Some typical values of the energy gap are 2.0 eV for Sr2Cu(ClO)2, 1.78 eV for Cu3YS3, 1.75 eV for CuBi2O4, 1.96 eV for BaGdCuSe3, 0.93 eV for Cu0.75Ag0.2InTe2 and 2.09 eV for C16H24Br2Cl2CuN2.